Task: give the experimental result for WS0.4Se1.6 (R3m, film, 1 layer, micro-photoluminescence peak, 295 K).
Answer: optical gap 1.7 eV

Q: What optical gap has been measured for SnTe (Fm-3m, film, FTIR transmission, 295 K)?
A: 0.55 eV.

Q: What optical gap has been measured for Cs3Sb2I9 (P-3m1, film)?
A: 2.05 eV.

Q: What optical gap has been measured for BaSiN2 (Cmce, roughly, at an unstated temperature)?
A: 4.1 eV.